SrGe2O3S2 ($E_g$ = 3.73 eV) is a wide-gap material. Going from MgCu2O3 to C4H8N2O3, the band gap rises from 1.0 eV to 4.95 eV. BiMnVO5 is characterized by a band gap of around 1.8 eV.